| Crystal | Eg (eV) |
|---|---|
| K2Sn2S8 | 2.16 |
| K2Hg3Ge2S8 | 2.7 |
| K2PdC2 | 2.55 |
| KF | 10.8 |
| K0.5Bi0.5TiO3 | 3.01 |
| KSnAs | 0.65 |
| KNiF3 | 6.2 |
| Na2KSb | 1.0 |
| K2ZnSe2 | 3.4 |
| KGaSnS4 | 2.1 |